SrGeOSe2 possesses a bandgap of 3.16 eV. It takes about 1.88 eV to lift an electron across the bandgap of Cu2BaGeSe4. TaIrGe is characterized by a bandgap of approximately 1.64 eV. Another example is EuIr4In2Ge4, with a bandgap of around 0.26 eV. Cadmium thiogermanate (Cd4GeS6) is a semiconductor. Its bandgap is 2.52 eV. What is the bandgap of Ca3Ir4Ge4? It has none, as it is a metal. Li0.8Zn0.2Ge1.8Ga0.2N3 is known to have a bandgap of 3.54 eV. The accepted value for the bandgap of CsTaGeS5 is approximately 1.99 eV. GeHfIr is metallic, so its bandgap is 0 eV. The bandgap of CePt4Ge12 is 0 eV, as it is metallic.